How wide is the band gap in TiSnO3? It's 1.82 eV.

LiCu3TiTe4 (Eg = 1.34 eV) is a semiconductor.

Take the band gap of Zr0.8Ti0.2S3 to be about 1.65 eV.

Ti(SnO2)2's band gap is around 1.5 eV.

Lanthanum dititanate (La2Ti2O7) is a wide-gap material whose band gap is 3.8 eV.

Titanium diboride (TiB2) is a metal (Eg = 0 eV).

For Ba0.6Sr0.4TiO3, Eg = 3.1 eV.

With a band gap of around 1.04 eV, Cs2TiBr2I4 is a semiconductor.

How wide is the band gap in cesium titanium bromide (Cs2TiBr6)? It's approximately 1.8 eV.

With a band gap of approximately 3.3 eV, Sr0.95Ti0.995Cu0.005O3 is a wide-gap material.